| Crystal | Gap (eV) |
|---|---|
| CsLaGeS4 | 3.6 |
| GeI2 | 2.59 |
| Cu2GeS0.6Se2.4 | 1.07 |
| RuGe | 0.15 |